Table 1. Band gap of some solids
Material	Eg (eV)
Zr5Pt3	0
EuZrS3	1.09